$E_g$(SrSi6N8) = 3.6 eV.

Hg(CNO)2 is a wide-gap material. Its band gap is 4.4 eV.

CuNbN2 has a 1.3 eV band gap.

Ca5Sb2(NH)2 is a semiconductor. Its band gap is 1.88 eV.

What is the band gap of Ti2AlN? It has none, as it is a metal.

The valence and conduction bands of magnesium nitride (Mg3N2) are separated by 2.8 eV.